Experimental results

| compound | unit cell, measured |
|---|---|
| Mn5PB2 (I4/mcm, powder) | a = 5.54 Å, c = 10.49 Å |
| Ca0.97Y0.03F2.03 (Fm-3m, 293 K) | a = 5.471 Å |
| CuH4I2O8 (P21/c) | 11.73 Å³ per atom |
| Na3BiP2O8 (P21/c) | 12.40 Å³ per atom |
| La10Se14O (I41/acd, 293 K) | a = 15.92 Å, c = 21.065 Å, 26.70 Å³ per atom |
| Fe4Te3Se (P4/nmm) | c = 6.152 Å |
| V2O5 (C2/c, powder) | a = 11.964 Å, b = 4.699 Å, c = 5.325 Å |
| Fe1.8432Al0.1568O3 (R-3c) | a = 5.021 Å, c = 13.747 Å |
| MoO3 (P21/c, powder) | b = 7.433 Å, c = 10.648 Å |
| Mn0.6Ni0.4ZrF6 (Fm-3m, 300 K) | a = 8.089 Å |
| NaH0.5F0.5 (Fm-3m, 300 K) | a = 4.741 Å |
| C9H10N2OS (P21, 100 K) | 10.15 Å³ per atom |
| NaAlSi2O6 (C2/c, 241 K) | 10.04 Å³ per atom |
| LaNi2As2 (I4/mmm, tetragonal ThCr2Si2-type) | c = 9.93 Å |
| H3C2SClO (Pnma, 150 K) | a = 6.117 Å, b = 6.667 Å, c = 11.315 Å, 14.42 Å³ per atom |
| ZnSiAs2 (I-42d) | a = 5.606 Å, c = 10.886 Å |